[experimental] PrAgSb2 (P4/nmm, give or take 0.1, at 1.4 K, by neutron diffraction, on a powder, for Pr): ordered moment = 3 μB
[experimental] Ba2YOsO6 (Fm-3m, at 3.5 K, by neutron diffraction, on a powder, for Os): ordered moment = 1.6 μB